CuAgZnSnS4 possesses a band gap of 1.4 eV. The valence and conduction bands of Ba2Hf0.96Zr1.04S6 are separated by around 1.92 eV. CsZnAgS2 is a semiconductor. Its band gap is 2.12 eV. It takes 2.82 eV to lift an electron across the band gap of Ce3Br(SiS4)2. The band gap of bismuth sulphide is approximately 1.3 eV. The accepted value for the band gap of ditin trisulfide is 1.1 eV. PdSSe possesses a band gap of approximately 0.65 eV. Consider SrHgSnS4, which has a band gap of 2.72 eV. The valence and conduction bands of SnS1.76Se0.24 are separated by 1.95 eV. Hf3SeS5 ($E_g$ = 1.73 eV) is a semiconductor.